Some typical values of the energy gap are 1.52 eV for Cs2SnI3.18Br2.82, 1.43 eV for Rb2TeI6, 0.69 eV for Te2I and 3.0 eV for AgI (wurtzite).